For potassium trivanadate, E_g = 1.91 eV.

K3Rb3Zn4Sn3Se13's band gap is about 2.6 eV.

The valence and conduction bands of K2ZnSe2 are separated by approximately 3.4 eV.

K4Ce2Ta10O30 has a band gap of around 2.3 eV.

KCo2As2 is a metallic conductor, and has no band gap.

The band gap of Na0.35K0.65AsSe2 is 2.01 eV.